InAs0.66P0.34 has a 0.7 eV band gap. Cd2P3I has a band gap of 1.74 eV. AsP (Eg = 0.23 eV) is a narrow-gap material. The valence and conduction bands of scandium monophosphide are separated by about 1.1 eV.